Laboratory data

In the laboratory, Al1.5Ga1.5Ni2 (P-3m1) shows a unit cell of a = 4.047 Å, c = 4.888 Å. According to lab measurements, YbCu4Ni (F-43m, powder, cubic MgCu4Sn type (ordered AuBe5 derivative)) has a unit cell of a = 6.943 Å. In the laboratory, LaAgGa (Imma) shows a unit cell of a = 4.697 Å, b = 7.54 Å, c = 7.949 Å. In the laboratory, C8H6O (P21/c, 296 K) shows a unit cell of 9.68 Å³ per atom. According to lab measurements, Y4FeGa12 (Im-3m) has a unit cell of a = 8.565 Å. According to lab measurements, FeAs (Pnma) has a unit cell of a = 5.44 Å, b = 3.371 Å, c = 6.026 Å, 13.81 Å³ per atom. According to lab measurements, Cs2PtF6 (Fm-3m, powder) has a unit cell of a = 9.055 Å. According to lab measurements, Ti0.295Zr0.325Hf0.272Mo0.077Cr0.010Co0.021 (Im-3m, bcc A2 solid solution) has a unit cell of a = 3.448 Å.